Values from experiment

compound & method & magnetic order \\
\hline
BaO3Os (Pm-3m, down to 2 K, by magnetic susceptibility) & experiment & none \\
CoSiSm (P4/nmm, of the Sm moments, by magnetic susceptibility, at low temperature, for Sm) & experiment & antiferromagnetic \\
ErAuSn (F-43m, with k = (1/2, 1/2, 1/2), by neutron diffraction, on a polycrystal, at low temperature) & experiment & antiferromagnetic \\
DyCoSi2 (Cmcm, of the Dy moments, collinear, at 1.5 K, by neutron diffraction, on a polycrystal, for Dy) & experiment & antiferromagnetic \\
Ce16Au3Al10 (P-62m, hexagonal La16Al13 type, Au/Al mixing) & experiment & antiferromagnetic \\
EuH2 (Pnma, at low temperature) & experiment & ferromagnetic \\
Gd7Pd3 (P63mc, from magnetisation against temperature) & experiment & ferromagnetic \\
GdMnO3 (Pnma, orthorhombic perovskite (GdFeO3-type), 10 K) & experiment & antiferromagnetic \\
Ba2NiWO6 (Fm-3m, with ordering of the second kind, at 4.2 K, by neutron diffraction, on a polycrystal) & experiment & antiferromagnetic \\
Nd2ScNbO7 (Fd-3m, pyrochlore, Sc/Nb disordered on B site) & experiment & antiferromagnetic \\
Pr3Tl (Pm-3m, at low temperature) & experiment & ferromagnetic \\
CeMn2Si2 (I4/mmm, powder, ThCr2Si2-type tetragonal, 4 K) & experiment & antiferromagnetic \\
MnAu2 (I4/mmm, tetragonal) & experiment & antiferromagnetic \\
Fe3Ga4 (C2/m, base-centered monoclinic) & experiment & ferromagnetic \\
Cu2FeGeS4 (I-42m, of the Fe moments, k = (1/2, 0, 1/2), at 4.2 K, by neutron diffraction, on a powder, for Fe) & experiment & antiferromagnetic \\
NpBr3 (P63/m, down to 2.7 K, from the magnetic susceptibility) & experiment & none \\